| Compound | Band gap (eV) |
|---|---|
| Ag2BaSnS4 | 1.88 |
| Ag8SnSe6 | 0.82 |
| silver thiogallate | 2.7 |
| silver selenite (Ag2SeO3) | 3.72 |
| silver aluminum selenide (AgAlSe2) | 2.55 |
| AgBi(PSe3)2 | 1.4 |
| silver metaniobate (AgNbO3) | 2.8 |
| CsAgSe4 | 1.63 |
| Ag4Ge | 0 |
| Ag3SI (β) | 1.11 |